MgPtSi is a metal, with no band gap.

For MgAl2S4, $E_g$ = 4.14 eV.

Mg3P2 possesses a band gap of 1.6 eV.

The conduction band of Lu2NiMnO6 lies 1.56 eV above its valence band.

With a band gap of about 4.48 eV, Lu2SO2 is a wide-gap material.

LuAl3 is metallic, so its band gap is 0 eV.